According to lab measurements, BaSO4 (Pnma) has an elastic constant C12 of 51.32 GPa.

According to lab measurements, BeO (P63mc) has an elastic constant C12 of 125 GPa.